Bandgap
- Cd0.56Mg0.44Se: 2.7 eV
- Cd0.45Mg0.55Se: 2.82 eV
- Mn0.5Cd0.5S: 2.24 eV
- Cd2Os2O7: 0.08 eV